Measured properties

TlAgTe (Pnma, 295 K) by measurement -> thermal conductivity 0.26 W/(m K)
ZnSnP1.5As0.5 (I-42d, 300 K) by measurement -> thermal conductivity 2.2 W/(m K)
Bi2Te2Se (R-3m, in the basal plane, subtracted, 300 K) by measurement -> thermal conductivity 1.26 W/(m K)
ZnWO4 (P2/c, along c, 300 K) by measurement -> thermal conductivity 4.54 W/(m K)
In0.98Ga0.02N (P63mc, 295 K) by measurement -> thermal conductivity 73 W/(m K)
P (Cmce, along c, 300 K) by measurement -> thermal conductivity 28 W/(m K)
Hg2GeTe4 (I-4, polycrystal, subtracted, 323 K) by measurement -> thermal conductivity 1 W/(m K)
Nd0.01Yb0.99VO4 (I41/amd, along c, 295 K) by measurement -> thermal conductivity 5.1 W/(m K)
CuIn0.4Al0.6Te2 (I-42d, subtracted, 300 K) by measurement -> thermal conductivity 1.9 W/(m K)
NaI (Fm-3m, 300 K) by measurement -> thermal conductivity 1.8 W/(m K)
FeS2 (Pa-3, polycrystal, 300 K) by measurement -> thermal conductivity 40 W/(m K)
CrSi2 (P6422, polycrystal, 94% dense, subtracted, 300 K) by measurement -> thermal conductivity 11.7 W/(m K)